Reported measurements

Mn(BiTe2)2 (R-3m, film, 1 layer): Ordering temperature of a one-septuple-layer MnBi2Te4 flake, ferromagnetic with out-of-plane moments (24.5 K for a 25-layer antiferromagnetic flake) by measurement -> value 15.2 K
Fe3Si (Fm-3m, polycrystal): Ferromagnetic Curie temperature of Fe2CoSi (one third of the Fe in Fe3Si replaced by Co) by measurement -> value 1036 K
EuO (Fm-3m, film, 1.5 nm, (001) face): Ferromagnetic Curie temperature of a capped, unstrained 1.5 nm epitaxial EuO(001) film on yttria-stabilized zirconia (bulk EuO: 69 K) by measurement -> value 56 K
V (Im-3m): Temperature below which bcc V-Nb alloys show a miscibility gap, the solid solution of Nb in V separating into two bcc phases (unmixing, not ordering); above it V and Nb mix in all proportions. Measured by Gao et al by measurement -> value 1077 K
MnPS3 (C2/m): Néel temperature (antiferromagnetic order) with 10% of the Mn replaced by Mg, down from 78 K in undoped MnPS3; the authors call it anomalous, as it lies above the 65 K found at 7.5% Mg by measurement -> value 70 K
LiNiO2 (R-3m, powder): Curie-Weiss temperature (positive = net ferromagnetic coupling) of LiNiO2 with Li and Ni fully ordered into alternate layers (under 0.1% antisite defects by NMR); it is lower than the 74.6 K of a sample with 2.6% Ni on Li sites in the same study by measurement -> value 26.7 K
MnPSe3 (R-3, film, 2 layers): Néel temperature (in-plane Néel-type antiferromagnetic order) of a two-layer (0001) MnPSe3 sheet, lower than the 68 K of the bulk crystal by measurement -> value 56 K
LaCrO3 (Pnma, powder): Néel temperature (approximate) of LaCrO3, from the paramagnet to antiferromagnetic order of the Cr spins with weak ferromagnetism from canting by measurement -> value 290 K
YFe3 (R-3m): Curie temperature (ferrimagnetic order) of Y1-xGdxFe3 with all Y replaced by Gd (x = 1, GdFe3), against 569 K for YFe3, both quoted from earlier work by measurement -> value 729 K
FeB (Pnma): Spin-glass-like freezing temperature (ac-susceptibility peak at 1 Hz) of Fe0.4Ni0.6B (60% of Fe replaced by Ni), which shows no long-range ferromagnetic order by measurement -> value 10.8 K
CrGeTe3 (R-3, film): Highest ferromagnetic Curie temperature (approximate) of flakes under in-plane tensile strain from a sputtered overlayer, up from about 60 K unstrained; in one specimen the in-plane lattice period was 0.194 nm in the stretched layers against 0.189 nm deeper down by measurement -> value 120 K
BaYCo2O5 (P4/mmm, powder): Temperature below which G-type antiferromagnetic order is accompanied by a slight tetragonal (P4/mmm) to orthorhombic (Pmmm) distortion: a = 3.89219 Å and b = 3.88498 Å at 300 K, against a = b = 3.89069 Å in the paramagnet at 400 K by measurement -> value 330 K
Mn3Sn (P63/mmc, polycrystal): Curie temperature (ferromagnetic to paramagnetic) of Mn1.9Fe1.1Sn, with 36.7% of the Mn replaced by Fe by measurement -> value 325 K
V3S4 (C2/m): Néel temperature of V3S4, below which the weakly paramagnetic metal orders antiferromagnetically by measurement -> value 8 K
Ni2GeO4 (Fd-3m, powder): Curie-Weiss temperature of the paramagnetic susceptibility between 300 and 800 K (negative means that the net exchange between Ni spins is antiferromagnetic) by measurement -> value -15 K
Ta (Im-3m, polycrystal): Approximate plateau to which the calorimetric Debye temperature of bcc Ta(1-x)Hf(x) falls for Hf fractions x above 0.5 (up to about 0.7), compared with 256 K for pure Ta by measurement -> value 155 K